Reported measurements

composition & method & value [% of Te sites] \\
\hline
TePb (Fm-3m, polycrystal, 773 K): Solubility limit of S on the Te sites of PbTe at 500 degC, as the S content (uncertainty 1) of the PbTe-rich phase in equilibrium with the PbS-rich phase after a 72 h anneal & experiment & 7 \\